CuAl is metallic, so its band gap is 0 eV. Copper cobalt sulfide (CuCo2S4) is a metal, with no band gap. Cu2OSeO3 is known to have a band gap of around 2.5 eV. For dicopper antimonide, the band gap is zero. Sr3Sc2Cu2Se2O5 has a 2.9 eV band gap. Consider Cu2HgSnSe4, which has a band gap of 0.17 eV. Take the band gap of CuInS0.4Se1.6 to be about 0.99 eV. Cu2ZnSn0.8Si0.2Se4 is known to have a band gap of 1.3 eV. The accepted value for the band gap of CuIn0.88Ga0.12Se2 is about 1.02 eV. Nb0.78Ta0.22CuO3 has a 1.97 eV band gap.